BaBrI is an insulator with a band gap of 5.58 eV. Consider Cs3Bi2Br4.48Cl4.52, which has a band gap of about 2.78 eV.